Elemental sulfur possesses a bandgap of about 2.6 eV. Na0.75Cu0.25In5S8 possesses a bandgap of 1.85 eV. Consider Ag₈GeS₆, which has a bandgap of approximately 1.39 eV. RbZnAgS₂ ($E_g$ = 2.05 eV) is a semiconductor. The valence and conduction bands of Rb₄GeP₄S₁₂ are separated by approximately 3.0 eV. Consider Cu₂PbSiS₄, which has a bandgap of approximately 1.69 eV.